The band gap is 1.43 eV for CaFeOS, 0.2 eV for iron diarsenide (FeAs2), 0 eV for Fe3Th7, 2.1 eV for Bi2Fe4O9, 1.0 eV for La4FeSb2S10, 0 eV for BaFe2Al9, 2.24 eV for Sr2FeGe2S6O, 1.83 eV for CaFeSeO (Pnma), 0 eV for YbFe2Al10 and 0 eV for BaFe4As12.